The energy gap is 0.64 eV for Ba₂Cr₄GeSe₁₀, 2.5 eV for EuCdGeS₄, 0.26 eV for EuIr₄In₂Ge₄, 0.2 eV for Ge(BiTe₂)₂, 3.16 eV for SrGeOSe₂ and 0.75 eV for Mg2Ge0.4Si0.6.